Table 4. Band gap of some solids
Material	Eg (eV)
BiSbYO₄Cl	2.35
DyNiSb	0.13